The band gap of BaNi₂P₂ is 0 eV, as it is metallic.

What is the band gap of scandium nickel borocarbide (ScNi₂B₂C)? It has none, as it is a metal.

LaNiAl has a band gap of 0 eV. It is a metal.

AlNiU is a metallic conductor, and has no band gap.

Ni₂MnGa is a metal, with no band gap.

Y₂Ni₇ is a metal, with no band gap.